Consider CdAl2S4, which has a forbidden gap of about 4.2 eV.

The valence and conduction bands of CdAlInS4 are separated by about 3.2 eV.

What is the forbidden gap of Al3Nb? It has none, as it is a metal.

CuAl0.5Ga0.5Se2 is characterized by a forbidden gap of about 2.21 eV.

For Mn2AlB2, the forbidden gap is zero.

Pd2ZrAl is a metal, with no forbidden gap.

For CuAlCl4, the forbidden gap is about 4.39 eV.

LiAl is metallic, so its forbidden gap is 0 eV.

ZnAl2S4 (E_g = 3.42 eV) is a wide-gap material.

Ca3Al2Ge3O12 exhibits a forbidden gap of about 6.0 eV.